La5Ti2AgS5O7 possesses a bandgap of about 2.2 eV.

What is the bandgap of PtCoO2? It has none, as it is a metal.

The conduction band of Rb1.54Cu0.77Ti7.23O16 lies 2.35 eV above its valence band.

The accepted value for the bandgap of BaBi4Ti4O15 is 3.3 eV.